B12Y is a metal, with no band gap.

With a band gap of around 3.18 eV, AgYSiS4 is a wide-gap material.